Forbidden gap
- Co(SbO3)2: 1.82 eV
- Co4Sc5Si10: 0 eV
- YbGa5Co: 0 eV
- LaCoAsO: 0 eV